Band gap
- BaGa₂Sb₂: 0.35 eV
- SbI₃(S₈)₃: 2.52 eV
- Tb₄GaSbS₉: 2.44 eV
- caesium silver antimony bromide (Cs₂AgSbBr₆): 1.64 eV
- GaAs0.5Sb0.5: 0.81 eV
- Ba₂DySbO₆: 4.52 eV
- Nb₃Sb: 0 eV
- Ca₅Sb₂(NH)₂: 1.88 eV
- diantimony triselenide: 1.2 eV
- Dy₄GaSbS₉: 2.58 eV